CsPbBr1.2Cl1.8 has a 2.65 eV forbidden gap. The forbidden gap of K₂SbF₂Cl₃ is approximately 4.01 eV.